Band gap
- Be2SiO4: 8.5 eV
- Si2Sb2Te5: 0.62 eV